CeIr2
Bandgap: 0 eV

CeSn3
Bandgap: 0 eV